Values from experiment

formula & method & unit cell \\
\hline
H5C4O2F (P21/c, 150 K) & experiment & 10.0 Å³ per atom \\
CsBiF6 (R-3, powder) & experiment & c = 8.27 Å \\
Ba2Ti2Fe2As4O (I4/mmm, 298 K) & experiment & a = 4.03 Å, c = 27.34 Å, 20.2 Å³ per atom \\
ZrSe4Cl6 (Pccn) & experiment & a = 10.8 Å, b = 10.92 Å, c = 10.38 Å, 27.8 Å³ per atom \\
Sr2GaNbO6 (I4/m, powder) & experiment & a = 5.57 Å \\
Ta5Si3 (P63/mcm) & experiment & c = 5.22 Å \\
Y1.8165La0.1835Ti2O7 (Fd-3m, 298 K) & experiment & a = 10.12 Å \\
Cu2FeIn2Se5 (P-42c, 298 K) & experiment & a = 5.78 Å, c = 11.61 Å \\
K2CoH4(SeO5)2 (P-1) & experiment & a = 6.59 Å, b = 7.46 Å, c = 5.56 Å \\
Cs3BS3 (P21/c) & experiment & 33.0 Å³ per atom \\
C24H56BiI9N4 (P-1, 290 K) & experiment & a = 8.53 Å, b = 10.2 Å, c = 14.08 Å \\
Ti8O15 (P-1) & experiment & 10.5 Å³ per atom \\
N2TeSeSCl2 (Pbca, 150 K) & experiment & a = 7.95 Å, b = 19.85 Å, c = 8.35 Å, 23.5 Å³ per atom \\
TlBiP2Se6 (P21/c, 293 K) & experiment & 26.2 Å³ per atom \\
C2H7N7 (Pnma, 273 K) & experiment & a = 13.63 Å, b = 6.6 Å, c = 7.47 Å, 10.5 Å³ per atom \\
C25H28BrN2 (P-1, 100 K) & experiment & 9.7 Å³ per atom \\
K3Cu2Bi5S10 (Pnnm) & experiment & a = 14.17 Å, b = 17.69 Å, c = 4.04 Å, 25.3 Å³ per atom \\
RbCdF3 (Pm-3m) & experiment & a = 4.4 Å \\
C14H10Br4FeS9 (P-1, 296 K) & experiment & 16.3 Å³ per atom \\
Sr3As1.08B0.92O2.76 (P63/mmc) & experiment & a = 5.25 Å, c = 12.99 Å \\
Rb2CuCl2Br2 (Cmce, powder, 295 K) & experiment & a = 16.26 Å, b = 7.25 Å, c = 7.26 Å \\
AsS (P21/c, 293 K) & experiment & 24.9 Å³ per atom \\
Ir0.5Pt0.5 (Fm-3m) & experiment & a = 3.87 Å \\
C28H20N2O2S2 (P21/c, 123 K) & experiment & a = 5.57 Å \\
Cs2CuCl2.9Br1.1 (I4/mmm, tetragonal layered, 295 K) & experiment & a = 5.25 Å, c = 16.55 Å \\
KCO2 (Pbam) & experiment & a = 6.12 Å, b = 10.91 Å, c = 3.44 Å, 14.3 Å³ per atom \\
CuPH5O5 (P21/c, 296 K) & experiment & 9.0 Å³ per atom \\
RbCuC2 (P42/mmc, powder) & experiment & c = 8.33 Å \\
UCoGe (Pnma, polycrystal) & experiment & a = 6.85 Å, b = 4.21 Å, c = 7.23 Å \\
Ta5Si3 (I4/mcm) & experiment & a = 6.52 Å, c = 11.87 Å \\
NaGaSe2 (C2/c, powder) & experiment & a = 10.72 Å, b = 10.77 Å, c = 14.08 Å \\
Sb3WC6O6F17 (P21, 180 K) & experiment & 15.5 Å³ per atom \\